KOs2O6
Band-gap energy: 0 eV

Os3Th7
Band-gap energy: 0 eV

cadmium osmate
Band-gap energy: 0.08 eV

NdOs4As12
Band-gap energy: 0 eV

osmium diphosphide (OsP2)
Band-gap energy: 1.2 eV

PrOs4P12
Band-gap energy: 0 eV